Mn3Cd2O8 (C2/m, powder) | measured | unit cell a = 10.8 Å, b = 5.8 Å, c = 4.93 Å
H20C8N2O9 (C2/c, 86 K) | measured | unit cell 9.10 Å³ per atom
CsU2O4F5 (Cmcm, 293 K) | measured | unit cell a = 12.149 Å, b = 11.862 Å, c = 12.366 Å, 18.56 Å³ per atom
SrLa2(CuO3)2 (I4/mmm) | measured | unit cell a = 3.865 Å, c = 19.887 Å